NaFe(WO₄)₂
Band gap: 2.3 eV

CuFe₂Ge₂
Band gap: 0 eV

samarium orthoferrite
Band gap: 2.06 eV

Ca₂FeOsO₆
Band gap: 1.2 eV

Ba₂Ti₂Fe₂As₄O
Band gap: 0 eV

GeFe₂O₄
Band gap: 2.3 eV